Some typical values of the band gap are 1.2 eV for CuBi(PSe₃)₂, 1.35 eV for ZnSc₂Se₄, 0.17 eV for Cu₂HgSnSe₄, 2.28 eV for LaS0.254Se0.746F, 0 eV for ThAsSe, 2.38 eV for Zn0.51Mn0.49Ga2Se4, 0.94 eV for AgInSnSe₄, 2.17 eV for CsGaSe₃, 1.42 eV for Pb₂GeSe₄ and 1.99 eV for In0.4Ga1.6HgSe4.